Some typical values of the band gap are 0 eV for SrPb₃, 2.37 eV for PbGa₂GeS₆, 1.22 eV for Pb0.8Sn0.2S, 3.14 eV for Pb₂V₃Se₅O₁₈, 1.42 eV for Pb₂GeSe₄ and 0.4 eV for Pb0.6Ge0.4Se.